| Crystal | E_g (eV) |
|---|---|
| CsBaAsS4 | 2.91 |
| diiron arsenide | 0 |